BaSi2O2N2 possesses a bandgap of 6.6 eV. Ba3Ir4Ge16 is metallic, so its bandgap is 0 eV. BaZr0.8Sn0.2O3 is a wide-gap material. Its bandgap is 4.5 eV. The valence and conduction bands of Ba2NiWO6 are separated by about 3.2 eV.